Some typical values of the band gap are 1.8 eV for Al0.08In1.92Se3, 0.74 eV for TlSe, 1.88 eV for Pb2P2Se6 and 0 eV for Mo6Se8.